For Sm2Ti2S2O5, $E_g$ = 2.0 eV. The energy gap of lutetium orthovanadate is 3.8 eV. For Ce2TeO2, the energy gap is approximately 2.1 eV. Another example is Sr4V2(Se2O7)3, with an energy gap of about 2.66 eV.